Bandgap
- CsGeB3O7: 5.76 eV
- Fe1.4Ga0.6O3: 2.46 eV
- NaBiO3: 2.6 eV
- Zn0.51Ga0.49N0.49O0.51: 2.65 eV
- CrOCl: 2.8 eV
- AgRhO2: 1.7 eV
- Gd3WO6Cl3: 3.65 eV
- Bi2InTaO7: 2.81 eV
- SrGe2O3S2: 3.73 eV
- Sr2Ni0.8Zn0.2TeO6: 3.76 eV